Table 4. Gap of some solids
Material	Eg (eV)
GaAs0.2Sb0.8	0.68
CdGa2O4	3.5
Ga2SeTe2	1.27
Al0.8Ga0.2Sb	1.49
MnGa2S4	3.47
NiGa2S4	1.5